CePtSi has a band gap of 0 eV. It is a metal.

CePt3Si has a band gap of 0 eV. It is a metal.

What is the band gap of CeCrB4? It has none, as it is a metal.

The conduction band of Cs2NaLa0.995Ce0.005Br6 lies around 5.95 eV above its valence band.

What is the band gap of CeRuSiH? It has none, as it is a metal.

What is the band gap of CeNiIn4? It has none, as it is a metal.

What is the band gap of CeSi2? It has none, as it is a metal.

The band gap of CeNi2Si2 is 0 eV, as it is metallic.

What is the band gap of CeFe9Si4? It has none, as it is a metal.

CeRu4P12 exhibits a band gap of 0.08 eV.